- UO2 (Fm-3m, film, 20.6 nm, 5 K): Ratio of the field-induced U moment (susceptibility) at 5 K in a capped (001) film about 20 nm thick to that of bulk antiferromagnetic UO2; above 1 is an increase. The film shows no anomaly at the bulk Néel temperature, and the authors suggest thickness rather than strain as the cause: value (measured) 2.5 film/bulk ratio